For BP, E_g = 2.0 eV.

With a band gap of 3.47 eV, B₁₂As₂ is a wide-gap material.

Re₇B₃ has a band gap of 0 eV. It is a metal.

YCrB₄ is known to have a band gap of about 0.2 eV.

MnB has a band gap of 0 eV. It is a metal.

Zn₄B₆O₁₂Se is a wide-gap material whose band gap is about 4.42 eV.